Consider manganese disulphide, which has a band gap of approximately 2.0 eV. The accepted value for the band gap of BaPS3 is 4.3 eV. Thallium indium sulfide is known to have a band gap of 2.2 eV. SrCdSiS4 is a wide-gap material whose band gap is 3.61 eV. CsBaAsS4 exhibits a band gap of 2.91 eV. Going from HgBi2S4 to Ga4Pb4GeS12, the band gap rises from 1.41 eV to 2.35 eV. Tl2SiS3's band gap is 2.6 eV. KLaGeS4 has a wider band gap (3.4 eV) than indium monosulfide (InS) (1.9 eV).